E_g(Li₅GaSe₄) = 3.2 eV.

The conduction band of GaP0.5As0.5 lies 2.03 eV above its valence band.

Ba₂GaSe₄'s band gap is 1.63 eV.

Gallium(III) antimonide (GaSb) is a semiconductor whose band gap is about 0.7 eV.

How wide is the band gap in Zn0.9Ge0.9Ga0.2N2? It's about 3.05 eV.

With a band gap of about 2.84 eV, gallium sesquisulfide is a semiconductor.